## CeAl4Ni (Cmcm, down to 0.1 K, by electrical resistivity, on a single crystal)
Measured results
magnetic order: none

## SmCoAsO (P4/nmm, of the Co moments, by magnetisation and heat capacity, on a polycrystal, at low temperature, for Co)
Measured results
magnetic order: antiferromagnetic

## FeMnCoCrAl (Im-3m, BCC solid solution, 300 K)
Measured results
magnetic order: ferromagnetic

## RbUO3 (Pm-3m, in a G-type pattern, by neutron diffraction, on a powder)
Measured results
magnetic order: antiferromagnetic